LiRh is metallic, so its bandgap is 0 eV. The conduction band of LiB3O5 lies about 7.78 eV above its valence band. LiZnAs is a semiconductor whose bandgap is 1.51 eV. With a bandgap of 3.64 eV, Li2La2Ti3O10 is a wide-gap material. BiLi is a metal (Eg = 0 eV). Cs2LiYCl6 exhibits a bandgap of approximately 7.5 eV. The valence and conduction bands of Li2NiSn3S8 are separated by 1.35 eV. The bandgap of LiIn(IO3)4 is 4.27 eV. For Li0.9Zn0.1Ge1.9Ga0.1N3, the bandgap is approximately 3.72 eV. LiAsSe2 is a semiconductor. Its bandgap is around 1.06 eV.